Neodymium indate (NdInO3) (E_g = 4.13 eV) is a wide-gap material. The conduction band of Nd4(GeS4)3 lies approximately 2.62 eV above its valence band. Consider neodymia, which has an energy gap of 4.6 eV. Consider NdNiO3, which has an energy gap of approximately 0.2 eV.